CeCo₃B₂
Band gap: 0 eV

BaZnBO₃F
Band gap: 5.56 eV

Cr₂B
Band gap: 0 eV

NaB₃P₂S₁₀
Band gap: 3.42 eV

B₂OsY
Band gap: 0 eV

FeB
Band gap: 0 eV